The valence and conduction bands of strontium bromoiodide (SrIBr) are separated by 5.7 eV.

HgI2 (tetragonal) has a 2.13 eV band gap.

Sn2SbS1.5Se0.5I3 is a semiconductor with a band gap of around 1.55 eV.

Tl6SI4 has a band gap of about 2.04 eV.

Going from Pb0.1Cd0.9I2 to BaNbO(IO3)5, the band gap rises from 2.96 eV to 3.64 eV.